Q: What unit cell has been measured for SrTi2O5 (Cmm2)?
A: a = 7.81 Å, b = 15.62 Å, c = 12.932 Å, 24.65 Å³ per atom.

Task: give the experimental result for KAlAs2O7 (P-1).
Answer: unit cell a = 6.192 Å, b = 6.297 Å, c = 8.106 Å

Task: give the experimental result for HfFeSi (Pnma, powder).
Answer: unit cell b = 3.92 Å

Q: What unit cell has been measured for PdAs2 (Pa-3)?
A: a = 5.983 Å.

Task: give the experimental result for YSeF (P21/m).
Answer: unit cell 21.41 Å³ per atom

Task: give the experimental result for K5GaSe4 (Pbca).
Answer: unit cell a = 12.588 Å, b = 12.899 Å, c = 15.665 Å, 31.79 Å³ per atom

Q: What unit cell has been measured for LaMnO3 (Pnma, powder, orthorhombic perovskite, Pbnm setting)?
A: a = 5.533 Å, b = 5.727 Å, c = 7.668 Å.

Q: What unit cell has been measured for AgC2O5N2H5 (P21, 150 K)?
A: 9.49 Å³ per atom.